Table 4. Band gap of some solids
Material	$E_g$ (eV)
MgBi2O6	1.8
KBe2BO3F2	8.43
CaRuO3	0
Ga4B2O9	4.46
PbCO3	4.4
Bi2Ga4O9	2.75